Reported measurements

formula, source, value [K/GPa]
"CsMn(CN)3 (Fm-3m, powder): Single overall slope dTc/dp of the ferrimagnetic ordering temperature of cubic Cs2Mn[Mn(CN)6] under hydrostatic pressure (not uniaxial stress) from ambient to 1.0 GPa, measured in 100 mT; positive means Tc rises on compression", measured, 7.4
"Mg (P63/mmc, powder): Approximate slope dT/dP of the hcp-bcc phase boundary of Mg, from resistive heating between 300 and 780 K; negative means that the transition pressure falls as temperature rises", measured, -130
"Mg (P63/mmc): change of the melting point per unit of pressure, dT/dP (negative: pressure lowers it), initial slope at zero pressure", measured, 60
"B12P2 (R-3m): change of the melting point per unit of pressure, dT/dP (negative: pressure lowers it), mean slope up to 26 GPa, uncertain by 6 K/GPa", measured, 23
"TiCoO3 (R-3, in the basal plane): Rise of the antiferromagnetic Néel temperature (37 K) per GPa of uniaxial compression along the b axis in the honeycomb plane, dTN/dp_b, in the zero-pressure limit; positive means compression raises TN. Obtained from measured thermal expansion and specific heat through the Ehrenfest relation, not under applied stress", measured, 0.3
"CeRhIn5 (P4/mmm, along c): Initial slope dTN/dp of the antiferromagnetic Néel temperature (3.8 K) of CeRhIn5 for uniaxial pressure along c, which shortens c and expands the (001) plane biaxially, uncertainty 0.1 K/GPa. Positive pressure is compressive, so compression along c raises TN. From thermal expansion and specific heat anomalies by the Ehrenfest relation, with no stress applied", measured, 1.9
"ZnAu (Pm-3m): Pressure slope dT_M/dP of the martensitic transition temperature (cubic B2 to rhombohedral on cooling, 64 K at ambient pressure) in the linear, classical regime of a fit to data up to nearly 3 GPa; negative means pressure lowers the transition temperature", measured, -11.7
TaSe2 (P63/mmc): Pressure slope dTc/dP of the superconducting transition temperature of 2H-TaSe2 between 2 and 8 GPa (positive: Tc rises under compression), measured, 0.58